| composition | unit cell, experimental |
|---|---|
| In5As4P (F-43m, 300 K) | a = 6.023 Å |
| Lu2MnS4 (Fd-3m) | a = 10.921 Å, 23.26 Å³ per atom |
| LaTi0.25Ni0.75O3 (Pnma) | a = 5.52 Å |
| SrAgB7O12 (C2/c) | 10.02 Å³ per atom |
| Cu4AgI5 (F-43m) | a = 6.11 Å |
| Sr2LuSbO6 (P21/c, powder) | a = 5.778 Å |
| Cu0.60In0.24Sn0.16 (P63/mmc, hexagonal eta, NiAs/Ni2In-type, 300 K) | a = 4.25 Å, c = 5.178 Å |
| URe2 (Cmcm) | a = 5.6 Å, b = 9.18 Å, c = 8.46 Å, 18.12 Å³ per atom |
| V3O8 (C2/m) | 12.51 Å³ per atom |
| NaTmS2 (R-3m) | a = 3.916 Å, c = 19.767 Å |
| CoH4(ClO)2 (C2/m, powder, 298 K) | a = 7.28 Å, b = 8.552 Å, c = 3.573 Å |
| MgTl (Pm-3m) | a = 3.628 Å, 23.88 Å³ per atom |